The band gap is 2.49 eV in Cu1.10Ga1.09Ge0.91S4, against 1.65 eV in GaP0.2As0.8.

Strontium gallate (SrGa2O4) possesses a band gap of 4.7 eV.

The band gap in Ga0.8In1.2Se3 amounts to 2.19 eV.

The band gap of NdGa2 is 0 eV, as it is metallic.

Gallium mononitride is a wide-gap material. Its band gap is 3.4 eV.